The accepted value for the bandgap of zinc gallium telluride is 1.35 eV.

The bandgap of GaP0.5As0.5 (2.03 eV) is narrower than that of Zn0.9Ge0.9Ga0.2N2 (3.05 eV).

Thallium thiogallate possesses a bandgap of around 2.45 eV.

For GaV, the bandgap is zero.

With a bandgap of about 6.4 eV, Gd3Sc2Ga3O12 is an insulator.